ZrNi₂Sn
Band gap: 0 eV

disodium tin trioxide (Na₂SnO₃)
Band gap: 4.2 eV

CsSnCl2.7Br0.3
Band gap: 2.71 eV

tin nitride
Band gap: 1.55 eV

barium stannate
Band gap: 3.1 eV

CeSn₃
Band gap: 0 eV